| Material | Bandgap (eV) |
|---|---|
| Sr2CaWO6 | 3.6 |
| Al2O3 (sapphire) | 9.0 |